Reported measurements

Experiments find that YYbV2O8 (I41/amd) has a unit cell of a = 7.082 Å, c = 6.268 Å.

Experiment gives La2.225Ca0.775Te4 (I-43d) a unit cell of a = 9.632 Å.

Experiment gives Li10Ge(PS6)2 (P42/nmc, 295 K) a unit cell of a = 8.71 Å, c = 12.603 Å.

Experiments find that Er2FeSi2 (C2/m) has a unit cell of a = 10.392 Å, b = 4.116 Å, c = 9.866 Å.

Experiment gives LiZnAsH2O5 (Pna21, 293 K) a unit cell of a = 10.863 Å, b = 8.301 Å, c = 5.16 Å, 11.63 Å³ per atom.

Experiments find that Ca0.75Tb0.25MnO3.036 (Pnma) has a unit cell of a = 5.345 Å.

Experiment gives As3Pb5ClO9 (P63/m, 298 K) a unit cell of a = 10.297 Å, c = 7.069 Å, 18.03 Å³ per atom.

Experiments find that C8H9BrN2O (P21, 296 K) has a unit cell of 10.52 Å³ per atom.